Ba8Al2IrO14
Bandgap: 0.7 eV

BaPb0.75Bi0.25O3
Bandgap: 0 eV

barium sulfide (BaS)
Bandgap: 3.8 eV

Ba5Ta4O15
Bandgap: 3.9 eV

BaPtP
Bandgap: 0 eV

BaBiSe3
Bandgap: 0.9 eV